Reported measurements

| compound | unit cell, lab-measured |
|---|---|
| DyBPd3 (Pm-3m) | a = 4.132 Å, 14.11 Å³ per atom |
| YFeCuSi2 (I4/mmm, powder) | a = 3.949 Å, c = 9.9 Å |
| MnSeO4 (Pnma, powder) | c = 4.96 Å |
| C6H7P3O3N3Cl3F6 (P21, 120 K) | 12.35 Å³ per atom |
| C10H14MnN8O2 (P-1, 123 K) | 10.47 Å³ per atom |
| As4Pb9S15 (R3m) | a = 17.758 Å, c = 7.807 Å, 25.38 Å³ per atom |
| ZnS (R3m, 15-layer polytype) | a = 3.83 Å, c = 46.88 Å |
| Cd0.91Al0.09O (Fm-3m, film) | a = 4.676 Å |
| MgZn2 (P63/mmc) | a = 5.221 Å, c = 8.567 Å |
| C8H6Br2HgN4 (P21/c, 296 K) | 13.53 Å³ per atom |
| Zn0.1Fe0.9Cu2GeSe4 (I-42m) | a = 5.596 Å, c = 11.092 Å |
| PbTe (Fm-3m) | a = 6.453 Å |